Table 4. Forbidden gap of some solids
Material	Eg (eV)
NaIn0.9Fe0.1O2	2.8
BeO	10.6
Pb2Ru2O6.5	0
Cu2PbO2	1.7